RbGeCl3
Bandgap: 3.9 eV

Rb2HC3N3O3
Bandgap: 4.96 eV

RbPb2Nb3O10
Bandgap: 2.6 eV

Rb2InP2S7
Bandgap: 3.23 eV

Rb2Au2Cd2S4
Bandgap: 2.81 eV

Rb3Na(MoO4)2
Bandgap: 4.84 eV